Consider cesium hexachlorohafnate (Cs₂HfCl₆), which has a band gap of 5.6 eV. It takes 4.2 eV to lift an electron across the band gap of cesium iodate (CsIO₃).